According to lab measurements, ZnTe (F-43m, Hall, 300 K) has a hole mobility of 75 cm²/(V s).
According to lab measurements, BaCu2Te2 (Pnma, polycrystal, 5e+19 carriers per cm³, Hall, 295 K) has a hole mobility of 15 cm²/(V s).
In the laboratory, Ho2SbO2 (I4/mmm, polycrystal, 3.5e+19 carriers per cm³, Hall, 300 K) shows a hole mobility of 0.441 cm²/(V s).
According to lab measurements, Mn(SbSe2)2 (C2/m, polycrystal, 94% dense, 2.2e+17 carriers per cm³, Hall, 295 K) has a hole mobility of 0.4 cm²/(V s).
In the laboratory, CaZn2N2 (P-3m1, film, 150 nm, 2e+13 carriers per cm³, Hall, 295 K) shows a hole mobility of 0.3 cm²/(V s).
In the laboratory, ZnGeAs2 (I-42d, 295 K) shows a hole mobility of 55 cm²/(V s).
According to lab measurements, CaAgAs (P-62m, 1.7e+20 carriers per cm³, along c, Hall, 300 K) has a hole mobility of 250 cm²/(V s).
According to lab measurements, In1.06Ga0.94As2 (F-43m, 295 K) has a hole mobility of 250 cm²/(V s).
According to lab measurements, Cu2Ga0.07Ge0.93Se3 (Imm2, 1.1e+21 carriers per cm³, Hall, 295 K) has a hole mobility of 4.37 cm²/(V s).
In the laboratory, Cu3BiS3 (P212121, film, 7.5e+16 carriers per cm³, Hall, 295 K) shows a hole mobility of 3.95 cm²/(V s).
According to lab measurements, Pb0.61Sn0.39Se (Fm-3m, 2.2e+18 carriers per cm³, Hall, 300 K) has a hole mobility of 1600 cm²/(V s).
According to lab measurements, Cu2Ga0.01Ge0.99Se3 (Imm2, 9.5e+19 carriers per cm³, Hall, 295 K) has a hole mobility of 7.28 cm²/(V s).
In the laboratory, Mg2Ge (Fm-3m, Hall, 300 K) shows a hole mobility of 110 cm²/(V s).